CuV₂S₄ is a metal (E_g = 0 eV). The band gap in CsLaGeS₄ amounts to 3.6 eV. PbS₃Ta is metallic, so its band gap is 0 eV. SnS1.25Se0.75 has a band gap of around 1.71 eV. It takes around 2.6 eV to lift an electron across the band gap of Rb₂AgPS₄. The band gap of Li0.6Ag0.4GaS2 is 3.4 eV. Take the band gap of CdIn₂Se₂S₂ to be 1.95 eV. PdS's band gap is about 1.6 eV. Consider Ag₈GeS₆, which has a band gap of 1.39 eV. Hg₃Bi₂S₂Cl₈ has a band gap of approximately 3.26 eV.